## MnSi (P213): Helimagnetic ordering temperature of Mn-rich MnSi grown from a Mn(1+x)Si feed with nominal x = 0.04 (stoichiometry near x = 0.015), where Mn-on-Si antisites are inferred to dominate; lowered from 28.9 K in the near-stoichiometric x = 0.01 crystal
Measured results
value: 27.1 K

## CeRuPO (P4/nmm): Neel temperature (pressure-induced antiferromagnetic order) under 2.9 GPa of pressure, just before the order vanishes; at ambient pressure the crystal is ferromagnetic below 14 K
Measured results
value: 4.3 K

## Ba(FeAs)2 (I4/mmm, film): Temperature of the antiferromagnetic ordering and accompanying structural transition, from the resistivity anomaly, with 8% of the Ba replaced by La; down from 135 K in the undoped film
Measured results
value: 72 K

## MnRh (Pm-3m): Curie-Weiss temperature theta of paramagnetic cubic (CsCl-type) MnRh, from chi = C/(T - theta) between about 170 and 700 K; the negative sign means net antiferromagnetic exchange
Measured results
value: -260 K

## MnSn2 (I4/mcm): Temperature (approximate) at which MnSn2, on cooling, changes abruptly from its upper antiferromagnetic state to a second, low-temperature antiferromagnetic state
Measured results
value: 73 K

## TiAlCo2 (Fm-3m, polycrystal): Ferromagnetic Curie temperature of Co2TiAl with 25% of the Al replaced by Si (Co2TiAl0.75Si0.25); the temperature itself, not a shift
Measured results
value: 235 K

## ZrB2 (P6/mmm): Onset temperature of superconductivity with 3% of the Zr replaced by V (Zr0.97V0.03B2); undoped ZrB2 does not superconduct
Measured results
value: 9.3 K

## Ba2BiSbO6 (Fm-3m, powder): Temperature of the structural (octahedral-tilt) transition of Ba2BiSbO6 between rhombohedral R-3 (stable below) and cubic Fm-3m (stable above), close to second order
Measured results
value: 515 K

## NbFe2 (P63/mmc, polycrystal): Curie temperature (ferromagnetic order, with glassy behaviour below it) with 75% of the Nb in NbFe2 replaced by Hf; undoped NbFe2 is antiferromagnetic below about 16 K
Measured results
value: 170 K

## B (R-3m, powder): Highest superconducting transition temperature of alpha-rhombohedral boron heavily doped with Li, which makes it metallic; Tc spans 3.2 to 7 K for nominal LixB12 with x = 1.0 to 2.5
Measured results
value: 7 K

## MnPSe3 (R-3, film, 1 layer): Néel temperature (in-plane Néel-type antiferromagnetic order) of a one-layer (0001) MnPSe3 sheet, lower than the 68 K of the bulk crystal
Measured results
value: 40 K

## Eu(CdSb)2 (P-3m1, film, 59 layers, (0001) face): Néel temperature (A-type antiferromagnetic order: ferromagnetic Eu planes stacked antiparallel along c) of a (0001) EuCd2Sb2 film 59 layers thick on CdTe(111); slightly lower than the 7.4 K of bulk crystals
Measured results
value: 7.2 K

## TiCoO3 (R-3, polycrystal): Antiferromagnetic ordering (Néel) temperature of CoTiO3 with 50% of the Co replaced by Ni (38 K with no Ni)
Measured results
value: 26 K

## Sb2Te3 (R-3m, film): Ferromagnetic Curie temperature of Sb1.85Cr0.15Te3 (easy axis along c)
Measured results
value: 28 K

## Fe3Ge (Pm-3m): Ferromagnetic Curie temperature of the Ni-rich face-centred cubic (Cu3Au-type) alloy (Fe1-xNix)3Ge at x = 0.6, with 60% of the Fe replaced by Ni; it falls as more Ni is added
Measured results
value: 420 K

## InAs (F-43m, film): Ferromagnetic Curie temperature with 10% of In replaced by Fe and electron doping by Be
Measured results
value: 40 K

## YFeO3 (Pnma, film, 28 nm): Néel temperature (canted antiferromagnetic order) of a 28 nm orthorhombic YFeO3 film; thinner films of the same series (6.5 and 4 nm) order at lower temperatures
Measured results
value: 593 K

## ZrTe3 (P21/m): Approximate charge-density-wave ordering temperature of ZrTe2.99Se0.01 (Se replacing 0.33% of the Te), lowered from 63 K in undoped ZrTe3
Measured results
value: 45 K

## GaSb (F-43m, film, 10 nm): Ferromagnetic Curie temperature of GaSb with a nominal 2.1% of the Ga replaced by Mn (as-grown 10 nm film)
Measured results
value: 17 K

## GdCo5 (P6/mmm): Ferrimagnetic compensation temperature (Gd and Co/Ni sublattice moments cancel) of annealed GdCo2Ni3, with 60% of the Co replaced by Ni, in 12 kOe
Measured results
value: 380 K

## ZnSe (F-43m): Approximate temperature up to which implanted Li stays on substitutional (presumably Zn) lattice sites in ZnSe; above it the Li diffuses out
Measured results
value: 500 K

## CoPdO2 (R-3m, film, 13 nm): Approximate temperature of the dip in dρ/dT that appears when Fe replaces Co in PdCoO2 films (17% Fe, and the same for all Fe contents up to 20%); the resistivity drops at low temperature instead of turning up as in the undoped film, with no magnetic order seen
Measured results
value: 20 K

## Sm2MnNiO6 (P21/c, polycrystal): Ferromagnetic Curie temperature of the Ni-Mn sublattice with 3.8% Ni/Mn antisite disorder (Ni on Mn sites paired with Mn on Ni sites, by neutron diffraction); the better-ordered reference, 3.0 K above the sample with 11.8%
Measured results
value: 159.6 K

## NiS (P63/mmc, polycrystal): Temperature of the first-order transition to antiferromagnetic order (paramagnetic metal above) in Se-free hexagonal NiS, the x = 0 reference of a NiS1-xSex series in which it falls to 97 K at x = 0.11
Measured results
value: 260 K

## Cr (Im-3m, polycrystal): Néel temperature (commensurate antiferromagnetic order) of bcc Cr with 13.6 at.% Fe, down from 311 K in pure Cr
Measured results
value: 90 K

## MnCo2Si (Fm-3m, polycrystal): Ferromagnetic Curie temperature of MnCo0.05Fe1.95Si, with Fe in place of 97.5% of the Co
Measured results
value: 264 K

## BaTiO3 (P4mm, polycrystal, 97.7% dense): Ferroelectric Curie temperature (tetragonal to cubic) of BaTiO3 with 5% of the Ti replaced by Hf, down from 385 K in the undoped ceramic made the same way
Measured results
value: 380 K

## GdTiO3 (Pnma, film, 20 nm): Ferrimagnetic Curie temperature (approximate) of a 20 nm GdTiO3 film, about the same as the bulk's
Measured results
value: 30 K

## EuO (Fm-3m): Ferromagnetic Curie temperature of Eu1-xBaxO with x = 0.184 of the Eu replaced by Ba (pure EuO: 69 K)
Measured results
value: 48.5 K

## VAu4 (I4/m): Approximate temperature below which chemically ordered Au4V becomes ferromagnetic (Curie temperature); the transition varies from sample to sample, with 50 K given as typical
Measured results
value: 60 K

## Co2B (I4/mcm): Ferromagnetic Curie temperature of undoped Co2B, the reference for the Mn-substituted series
Measured results
value: 420 K

## Na2Mn3Cl8 (R-3m, powder): Curie-Weiss temperature of the paramagnetic susceptibility (negative means net antiferromagnetic interactions between the Mn spins)
Measured results
value: -4.6 K